With a band gap of 1.83 eV, ZnSc2S2.8Se1.2 is a semiconductor.

What is the band gap of SnS1.62Se0.38? It is approximately 1.79 eV.